Cu₃TaS₄ exhibits a band gap of about 2.75 eV. The valence and conduction bands of CaTa₂O₆ are separated by 4.0 eV. BaTaO₂N is characterized by a band gap of approximately 1.8 eV. The band gap of Ta₅Ge₃ is 0 eV, as it is metallic. TaFeSb has a 0.53 eV band gap. It takes 2.3 eV to lift an electron across the band gap of K₄Ce₂Ta₁₀O₃₀.